Experimental results

Task: give the experimental result for MnPt (P4/mmm, polycrystal, 300 K).
Answer: resistivity 21 μΩ cm

Q: What resistivity has been measured for NpIr (P21, monoclinic, UIr type, 295 K)?
A: 122 μΩ cm.

Task: give the experimental result for DyBi (Fm-3m, 300 K).
Answer: resistivity 40.2 μΩ cm

Task: give the experimental result for CaC6 (R-3m, in the basal plane, 300 K).
Answer: resistivity 46 μΩ cm

Task: give the experimental result for TaC0.994 (Fm-3m, 293 K).
Answer: resistivity 25.6 μΩ cm

Task: give the experimental result for UIr3 (Pm-3m, polycrystal, 300 K).
Answer: resistivity 34 μΩ cm

Task: give the experimental result for Ga2Mo2C (P63/mmc, polycrystal, 295 K).
Answer: resistivity 52.5 μΩ cm

Task: give the experimental result for OsO2 (P42/mnm, 295 K).
Answer: resistivity 30.7 μΩ cm

Q: What resistivity has been measured for NbSi2 (P6222, 295 K)?
A: 50.4 μΩ cm.

Q: What resistivity has been measured for Ta3Pd3Te14 (P21/m, monoclinic layered, PdTe2 chains, along b, 300 K)?
A: 118 μΩ cm.

Q: What resistivity has been measured for EuB6 (Pm-3m, 295 K)?
A: 700 μΩ cm.

Task: give the experimental result for AlBMo (Cmcm, 300 K).
Answer: resistivity 64 μΩ cm

Task: give the experimental result for CoCrFeNi (Fm-3m, 300 K).
Answer: resistivity 91 μΩ cm

Task: give the experimental result for Yb2Pt2Pb (P42/mnm, tetragonal U2Pt2Sn-type, along c, 300 K).
Answer: resistivity 26 μΩ cm

Task: give the experimental result for NaAlGe (P4/nmm, anti-PbFCl type, tetragonal, in the basal plane, 300 K).
Answer: resistivity 300 μΩ cm

Q: What resistivity has been measured for Cu0.05PdTe2 (P-3m1, doped, layered transition metal dichalcogenide, in the basal plane, 300 K)?
A: 36 μΩ cm.

Task: give the experimental result for Ca3Ir4Ge4 (I-43m, polycrystal, 300 K).
Answer: resistivity 400 μΩ cm

Q: What resistivity has been measured for IrO2 (P42/mnm, 295 K)?
A: 30 μΩ cm.

Q: What resistivity has been measured for Y (P63/mmc, along c, 295 K)?
A: 35.5 μΩ cm.

Task: give the experimental result for Zr4Rh2O (Fd-3m, polycrystal, 300 K).
Answer: resistivity 470 μΩ cm

Task: give the experimental result for Mo0.42Ta0.58 (Im-3m, 273 K).
Answer: resistivity 25.5 μΩ cm

Task: give the experimental result for BaVSe3 (P63/mmc, 300 K).
Answer: resistivity 570 μΩ cm

Task: give the experimental result for LiV2O4 (Fd-3m, 295 K).
Answer: resistivity 800 μΩ cm

Q: What resistivity has been measured for NbGe2 (P6222, along c, 300 K)?
A: 29 μΩ cm.

Q: What resistivity has been measured for OsO2 (P42/mnm, 295 K)?
A: 22.4 μΩ cm.

Q: What resistivity has been measured for Ti3AlC2 (P63/mmc, film, 60 nm, MAX phase (312), in the basal plane, 295 K)?
A: 35 μΩ cm.

Task: give the experimental result for LiTi2O4 (Fd-3m, film, 295 K).
Answer: resistivity 500 μΩ cm

Q: What resistivity has been measured for CePd5Al2 (I4/mmm, polycrystal, 300 K)?
A: 42 μΩ cm.

Task: give the experimental result for Hf3Ge (P42/n, polycrystal, 293 K).
Answer: resistivity 150 μΩ cm

Q: What resistivity has been measured for Ba3NaN (P63/mmc, 293 K)?
A: 240 μΩ cm.

Q: What resistivity has been measured for RuO2 (P42/mnm, 300 K)?
A: 36.1 μΩ cm.

Q: What resistivity has been measured for TlBi2 (P6/mmm, ceramic, hexagonal AlB2-type, 300 K)?
A: 103.7 μΩ cm.